Experimental results

Researchers measured CuI (F-43m, film) and found that its ionisation energy is 5.84 eV. When ZnO (P63mc, (10-10) face) is measured, the ionisation energy is 8 eV. Researchers measured In2O3 (Ia-3, surface, bixbyite) and found that its ionisation energy is 7 eV. When CuCSN (R3m, 3-layer polytype, film) is measured, the ionisation energy is 5.72 eV. Researchers measured CaSnO3 (Pnma, film, 12 nm) and found that its ionisation energy is 8.305 eV. When CsSnI3 (Pnma, film, black orthorhombic perovskite (B-CsSnI3)) is measured, the ionisation energy is 4.9 eV. Researchers measured C22H12S2 (P21, film, 295 K) and found that its ionisation energy is 5.18 eV. Researchers measured C22F14 (P21/c, film, 3.6 nm, (100) face, 295 K) and found that its ionisation energy is 6.65 eV.